For Ce3Sn7, the bandgap is zero. Pd2SnU2 is a metal ($E_g$ = 0 eV).